With a band gap of 3.2 eV, PGO is a wide-gap material. The band gap of lead fluorochloride is approximately 5.2 eV. It takes 2.67 eV to lift an electron across the band gap of PbFe0.5Nb0.5O3. With a band gap of approximately 0.16 eV, PbBi0.4Sb1.6Te4 is a narrow-gap material.